Measured properties

NaAg2 (Fd-3m) by measurement -> unit cell a = 7.923 Å, 20.72 Å³ per atom
H2C2N (Pna21, 245 K) by measurement -> unit cell a = 11.667 Å, b = 9.491 Å, c = 3.787 Å, 10.48 Å³ per atom
V0.8Ti0.2 (Im-3m) by measurement -> unit cell a = 3.067 Å
CsGeSe3 (Pna21, 293 K) by measurement -> unit cell a = 15.193 Å, b = 13.944 Å, c = 12.845 Å, 34.02 Å³ per atom
K2Zn3Se4 (P2/c, 296 K) by measurement -> unit cell a = 7.459 Å, b = 5.896 Å, c = 11.364 Å
CrNi2 (Immm, polycrystal) by measurement -> unit cell a = 2.508 Å
CuTi1.7Mn0.3S4 (Fd-3m, 293 K) by measurement -> unit cell a = 10.053 Å
Co2C (Pnnm, powder) by measurement -> unit cell a = 4.447 Å, b = 4.371 Å, c = 2.897 Å
CuH14C6N2Cl2 (P212121, 296 K) by measurement -> unit cell a = 5.704 Å, b = 6.819 Å, c = 24.823 Å, 9.65 Å³ per atom
Pd3Sn0.95In0.05 (Pm-3m) by measurement -> unit cell a = 3.971 Å
KMnPH2O5 (Pmn21) by measurement -> unit cell a = 5.677 Å, b = 8.336 Å, c = 4.906 Å
Mn1.5Fe0.5AlB2 (Cmmm) by measurement -> unit cell a = 2.926 Å, b = 11.037 Å, c = 2.9 Å